{"formula": "GaSb (F-43m, 300 K)", "source": "measured", "electron mobility [cm²/(V s)]": 3000}
{"formula": "GaAs (F-43m, Hall, 295 K)", "source": "measured", "electron mobility [cm²/(V s)]": 8000}
{"formula": "InP (F-43m, 300 K)", "source": "measured", "electron mobility [cm²/(V s)]": 5400}
{"formula": "Fe3O4 (Fd-3m, film, 200 nm, 1.6e+22 carriers per cm³, Hall, 295 K)", "source": "measured", "electron mobility [cm²/(V s)]": 0.09}
{"formula": "Bi2Te2Se (R-3m, 1e+18 carriers per cm³, Hall, 295 K)", "source": "measured", "electron mobility [cm²/(V s)]": 330}
{"formula": "CaZn2N2 (P-3m1, film, 150 nm, Hall, 295 K)", "source": "measured", "electron mobility [cm²/(V s)]": 12}
{"formula": "InAs0.35Sb0.65 (F-43m, 4.2e+16 carriers per cm³, Hall, 300 K)", "source": "measured", "electron mobility [cm²/(V s)]": 46200}
{"formula": "Ca0.9981La0.0019SnO3 (Pnma, film, 33 nm, 3.3e+19 carriers per cm³, Hall, 295 K)", "source": "measured", "electron mobility [cm²/(V s)]": 42}
{"formula": "HgCr2Se4 (Fd-3m, 8e+17 carriers per cm³, Hall, 250 K)", "source": "measured", "electron mobility [cm²/(V s)]": 28}
{"formula": "PdS (P42/m, polycrystal, 99% dense, Hall, 300 K)", "source": "measured", "electron mobility [cm²/(V s)]": 230}
{"formula": "Bi2SeS2 (Pnma, polycrystal, 99% dense, 6e+18 carriers per cm³, Hall, 295 K)", "source": "measured", "electron mobility [cm²/(V s)]": 21.1}
{"formula": "Mg(GaO2)2 (Fd-3m, Hall, 295 K)", "source": "measured", "electron mobility [cm²/(V s)]": 7}
{"formula": "BiTe0.98I1.02 (P3m1, 2.4e+19 carriers per cm³, Hall, 300 K)", "source": "measured", "electron mobility [cm²/(V s)]": 86}
{"formula": "Al0.7Ga0.3N (P63mc, 3.3e+19 carriers per cm³, Hall, 295 K)", "source": "measured", "electron mobility [cm²/(V s)]": 25}
{"formula": "GaP (F-43m, 300 K)", "source": "measured", "electron mobility [cm²/(V s)]": 250}
{"formula": "AlSb (F-43m, Hall, 295 K)", "source": "measured", "electron mobility [cm²/(V s)]": 200}
{"formula": "TiNiSn (F-43m, polycrystal, Hall, 295 K)", "source": "measured", "electron mobility [cm²/(V s)]": 30}
{"formula": "CsPbCl3 (Pnma, drift, 295 K)", "source": "measured", "electron mobility [cm²/(V s)]": 28}
{"formula": "AgCl (Fm-3m, Hall, 295 K)", "source": "measured", "electron mobility [cm²/(V s)]": 50}
{"formula": "Cd0.60Zn0.40O (Fm-3m, 100 nm, 6.1e+20 carriers per cm³, Hall, 295 K)", "source": "measured", "electron mobility [cm²/(V s)]": 24.8}
{"formula": "AgIn5S8 (Fd-3m, 3e+19 carriers per cm³, Hall, 300 K)", "source": "measured", "electron mobility [cm²/(V s)]": 120}
{"formula": "BiTeI (P3m1, 4.6e+19 carriers per cm³, in the basal plane, Hall, 300 K)", "source": "measured", "electron mobility [cm²/(V s)]": 242}
{"formula": "ZrS3 (P21/m, along b, 300 K)", "source": "measured", "electron mobility [cm²/(V s)]": 25.98}
{"formula": "AgBr (Fm-3m, Hall, 295 K)", "source": "measured", "electron mobility [cm²/(V s)]": 60}
{"formula": "SiC (F-43m, Hall, 295 K)", "source": "measured", "electron mobility [cm²/(V s)]": 800}
{"formula": "Al0.3Ga0.7N (P63mc, 1.6e+18 carriers per cm³, Hall, 295 K)", "source": "measured", "electron mobility [cm²/(V s)]": 61}
{"formula": "Al0.98V1.02Fe2 (Fm-3m, 1.1e+21 carriers per cm³, Hall, 300 K)", "source": "measured", "electron mobility [cm²/(V s)]": 11.5}
{"formula": "GaP (F-43m, Hall, 300 K)", "source": "measured", "electron mobility [cm²/(V s)]": 196}
{"formula": "Zn3N2 (Ia-3, film, Hall, 295 K)", "source": "measured", "electron mobility [cm²/(V s)]": 388}
{"formula": "Ta3N5 (Cmcm, film, 60 nm, 6.5e+19 carriers per cm³, Hall, 295 K)", "source": "measured", "electron mobility [cm²/(V s)]": 0.9}
{"formula": "Sc0.8Al0.2N (Fm-3m, film, 9.5e+19 carriers per cm³, Hall, 295 K)", "source": "measured", "electron mobility [cm²/(V s)]": 0.83}
{"formula": "Pb0.675Sn0.325Se (Fm-3m, 1.9e+18 carriers per cm³, Hall, 300 K)", "source": "measured", "electron mobility [cm²/(V s)]": 1200}